Reported measurements

## WSe2 (P63/mmc, film, 1 layer): Shift of the B exciton energy (the higher, spin-orbit-split exciton) of monolayer WSe2 per 1% of in-plane biaxial strain (tensile positive, so compression raises the energy); measured in compression from 0 to about -1.2%, with strain taken as the substrate's deformation
Experimental results
value: -129 meV/%

## InSe (R3m, nanostructure, 14 nm): Increase of the band-gap photoluminescence energy of a 14 nm thick gamma-InSe flake per 1% nominal in-plane uniaxial compressive strain (positive value = gap widens under compression; about 56 meV at 0.59% compression, in-plane direction not stated)
Experimental results
value: 100 meV/%

## MoSe2 (R3m, film, 1 layer): Shift of the A-exciton energy (optical gap) of monolayer MoSe2 per 1% of in-plane biaxial substrate strain, tensile positive, so compression raises it; measured from 0 to about -1.2% with the purely thermal shift subtracted; uncertainty 4 meV/%
Experimental results
value: -64 meV/%

## WS2 (P-6m2, film, 1 layer, 295 K): Shift of the A-exciton emission (direct optical gap) of monolayer WS2 per 1% of equibiaxial in-plane tensile strain, averaged over four spots on the flake (from -128 to -150); negative means the energy falls under tension
Experimental results
value: -140 meV/%

## ZrSe3 (P21/m, nanostructure, 16 nm, monoclinic P2_1/m chain-like trichalcogenide): A exciton shift per percent uniaxial tensile strain along b
Experimental results
value: 95.7 meV/%

## InSe (R3m, few layer, 4 layers, gamma, layered, 300 K): magnitude of optical gap redshift per 1% uniaxial tensile strain, 4-layer
Experimental results
value: 100 meV/%

## WSe2 (P63/mmc, monolayer, 1H monolayer): magnitude of exciton redshift per % biaxial tensile strain
Experimental results
value: 83 meV/%

## ZrSe3 (P21/m): Shift of the A exciton (lowest direct transition, near 1.75 eV, not the indirect gap) per 1% uniaxial tensile strain along the b axis [010], in an 8.3 nm flake; positive is a blueshift
Experimental results
value: 92 meV/%